The accepted value for the energy gap of magnesium selenide (MgSe) is 4.05 eV.

For trimagnesium dinitride (Mg₃N₂), $E_g$ = 2.8 eV.

Eu(MgBi)₂ has an energy gap of around 0.3 eV.

Take the energy gap of magnesium metagermanate (MgGeO₃) to be about 5.68 eV.

What is the energy gap of magnesium tin nitride (MgSnN₂)? It is 2.3 eV.

Strontium magnesium disilicate (Sr₂MgSi₂O₇) is known to have an energy gap of 7.0 eV.

Magnesium heptaboride's energy gap is around 1.9 eV.

The valence and conduction bands of Lu0.5Ho0.5VO4 are separated by 3.68 eV.

The energy gap of Lu₂EuSe₄ is about 1.7 eV.

Ir₃Lu is a metal ($E_g$ = 0 eV).